LiSi₂N₃ ($E_g$ = 6.4 eV) is an insulator.

The energy gap in SrLiAl₃N₄ amounts to 4.7 eV.

What is the energy gap of LiRh? It has none, as it is a metal.

BiLi is metallic, so its energy gap is 0 eV.